Some typical values of the band-gap energy are 0.64 eV for In6S7, 1.38 eV for In2FeS4, 2.3 eV for BaCu2S2, 3.29 eV for Na2Ga2GeS6, 2.29 eV for CuSm3GeS7, 2.4 eV for CdTm2S4, 2.4 eV for KAgTeS3, 2.1 eV for ZnSc2S4, 3.1 eV for ZnS0.7O0.3 and 1.87 eV for CuGaS0.5Se1.5.